| Crystal | E_g (eV) |
|---|---|
| IrSi3Th | 0 |
| IrV2 | 0 |
| LaIrSi3 | 0 |
| IrI3 | 1.49 |
| TaIrGe | 1.64 |
| CeIr2B2 | 0 |
| IrNb | 0 |
| CeIr3 | 0 |
| IrLaSi2 | 0 |
| Ti4Ir2O | 0 |